LiGa0.55In0.45Te2 is a semiconductor. Its band gap is 1.84 eV. The band gap of In0.8Ga1.2HgSe4 is around 1.89 eV. ScGa3 is a metal, with no band gap. CdGaInS4 is known to have a band gap of 2.58 eV.